Table 4. Band gap of some solids
Material	E_g (eV)
NdFeO3	2.06
FeAsSe	0.6
BaZr0.96Fe0.04O3	3.4
FeBe2	0